What is the energy gap of LuPd2Si2? It has none, as it is a metal. What is the energy gap of lutetium bismuthide (LuBi)? It has none, as it is a metal.